| Material | $E_g$ (eV) |
|---|---|
| lutetium sesquioxide (Lu₂O₃) | 5.5 |
| Ca₆SiGeO₂ | 0.84 |
| SrTa₂O₆ (orthorhombic) | 4.4 |
| barium calcium tungsten oxide | 3.6 |